HfGe is a metal, with no band gap.

Sr(ZnGe)2 is a metal, with no band gap.

SrGeOS2 has a band gap of about 3.9 eV.

$E_g$(CsSmGeSe4) = 2.2 eV.